In the laboratory, Bi2Te3 (R-3m, roughly, to a monoclinic C2/m phase, by Raman spectroscopy, on a single crystal) shows a transition pressure of 8 GPa.

In the laboratory, K2CO3 (P21/c, at 298 K, by x-ray diffraction, on a powder, to another P2₁/c phase, between 2.3 and 3.1 GPa) shows a transition pressure of 2.3 GPa.

In the laboratory, CuGeO3 (Pmma, roughly, to a phase believed to be monoclinic, by Raman scattering, on a single crystal) shows a transition pressure of 6 GPa.

According to lab measurements, BiTeI (P3m1, to an orthorhombic Pnma structure, by x-ray diffraction) has a transition pressure of 8.8 GPa.